compound, source, unit cell
Er10RuAl3 (P63/mmc), lab-measured, "a = 9.397 Å, c = 9.476 Å"